Measured properties

compound & method & thermal conductivity [W/(m K)] \\
\hline
As (Cmce, nanostructure, 124 nm, along a, 350 K) & experiment & 5 \\
Ca1.004Mg0.982Fe0.011Mn0.003C2O6 (R-3, in the basal plane, 297 K) & experiment & 5.97 \\
Nd2SiO5 (P21/c, polycrystal, 295 K) & experiment & 2.26 \\
Ga2O3 (C2/m, along a, 295 K) & experiment & 11 \\
Cu0.01Bi2Te2S (R-3m, subtracted, 295 K) & experiment & 0.89 \\
BaO (Fm-3m, 300 K) & experiment & 3 \\
KGd(WO4)2 (C2/c, 295 K) & experiment & 3.3 \\
Sc0.05Al0.95N (P63mc, 200 nm, along c, 295 K) & experiment & 11 \\
ScF3 (Pm-3m, 300 K) & experiment & 9.6 \\
Eu0.96Fe4Sb11.94 (Im-3, 97% dense, subtracted, 300 K) & experiment & 1.79 \\
SiO2 (P3121, in the basal plane, 300 K) & experiment & 6.21 \\
SnSe (Pnma, along a, 300 K) & experiment & 1.2 \\